Table 1. Band gap of some solids
Material	E_g (eV)
Cu0.55Ag0.4InTe2	0.89
Cu6Ge6O18	3.47
copper tungstate	2.3
copper ditelluride (CuTe2)	0
Cs4CuSb2Cl12	1.0
Cu3AsS3	1.0
CuTe2I	1.2
copper diphosphide (CuP2)	1.55
copper cobaltite	1.38
cuprous aluminum tetrachloride (CuAlCl4)	4.39